Reported measurements

- MoP (P-6m2, with triply degenerate points, by angle-resolved photoemission, on a single crystal): band topology (experimental) touching
- Co2MnGa (Fm-3m, along Weyl lines, in the ferromagnetic state, at 20 K, by angle-resolved photoemission, on a single crystal): band topology (experimental) touching
- Bi2Pt (P31m, a type-I Weyl semimetal, by angle-resolved photoemission): band topology (experimental) touching
- BaMg2Bi2 (P-3m1, a Dirac semimetal, at 4.5 to 40 K, by angle-resolved photoemission, on a single crystal): band topology (experimental) touching